Cs2NaScI6
Band-gap energy: 3.1 eV

CrI3
Band-gap energy: 1.2 eV

SbSeI
Band-gap energy: 1.7 eV

PbSbO2I
Band-gap energy: 2.48 eV

CdI2
Band-gap energy: 3.5 eV

Sc(IO3)3
Band-gap energy: 4.52 eV

AgIO4
Band-gap energy: 1.69 eV

In3GaAs4
Band-gap energy: 0.57 eV

In(PO3)3
Band-gap energy: 5.6 eV

In4Te3
Band-gap energy: 0.48 eV